Some typical values of the forbidden gap are 5.38 eV for Sr2ScO3F, 0.62 eV for distrontium iridium tetroxide (Sr2IrO4), 5.8 eV for strontium oxide, 4.7 eV for strontium gallate, 10.33 eV for strontium tetraborate (SrB4O7) and 4.81 eV for Sr4Ta2O9.